The forbidden gap is 4.02 eV for potassium iodate, 3.9 eV for zinc iodate (Zn(IO3)2), 1.71 eV for Cs2Sn2IBr5 and 2.5 eV for RbAu(IO3)4.